Experimental results

In the laboratory, PrNiO3 (Pnma) shows a unit cell of a = 5.374 Å, b = 7.623 Å, c = 5.416 Å, 11.09 Å³ per atom.
In the laboratory, BaAg2SiS4 (I-42m, 277 K) shows a unit cell of a = 6.756 Å.